Values from experiment

formula	value (measured) [muB per formula unit]
MnPt3 (Pm-3m, film, 100 nm, 20 K): Net saturation moment per MnPt3 formula unit in the ferromagnetically ordered state (Mn spins parallel), at 20 K	3.92
Mn2GaCo (F-43m, film, 30 nm, 295 K): Room-temperature saturation moment of a Ga-rich Mn1.7CoGa1.3 (001) film under biaxial compressive strain, with c/a = 1.02. The moment hardly changes in thinner films of the same composition strained up to c/a = 1.04, and is slightly larger in cubic films grown on Ag	1.27
ZnCo3N (Pm-3m, film, 2 K): Net remanent (zero-field, not saturation) moment per Co3ZnN formula unit at 2 K, in the canted antiferromagnetic or ferrimagnetic state that forms below about 25 K	0.108
HfFe2 (Fd-3m, 4.2 K): Saturation magnetic moment per HfFe2 formula unit (two Fe atoms) at 4.2 K, in the ferromagnetic state with the Fe spins parallel	3.36
Cr2CoO4 (Fd-3m, film, 40 nm): Low-temperature out-of-plane net magnetization (0.01 T, after cooling in 1 T) of a partly relaxed CoCr2O4 film under about 1.5% compressive biaxial strain in the (001) plane (in-plane a = 8.210 A against 8.333 A in bulk); larger than the 0.08 muB per formula unit of unstrained single crystals	0.18
Mn2AlV (Fm-3m, film, 25 nm, 30 K): Saturation moment at 30 K (approximate) of a Mn2VAl film with V and Al only partly ordered: L21 order parameter about 0.7 (1 = full V/Al order, 0 = random), B2 order parameter about 1; Mn-V antisites were not quantified and may also lower it	1.3
Ba2FeMoO6 (Fm-3m, powder, 5 K): Saturation moment per formula unit at 5 K and 5 T of nearly fully rock-salt-ordered Ba2FeMoO6 with 1.5% Fe/Mo antisites (Fe occupancy 0.015 on the Mo site, by X-ray Rietveld refinement). This is the total moment, not a change; the authors ascribe the shortfall from the ideal 4 muB of perfect order to the antisites	3.9
Zr(Fe3Ge2)2 (R-3m, polycrystal, 10 K): Upper limit (the value is less than this) on the net saturated moment of ZrFe6Ge4 at 10 K in a field of 5 T; the sample behaves as a weak ferromagnet or ferrimagnet, far below the moment of fully parallel Fe spins	1